| compound | value [1e5 kgf/cm2], experimental |
|---|---|
| Au (Fm-3m, 293 K): Young's modulus along <111> (the value itself, not a change) of a single crystal of the Pd-50%Au alloy at 20 C; whether the 50% is by weight or by atoms is not stated | 18.1 |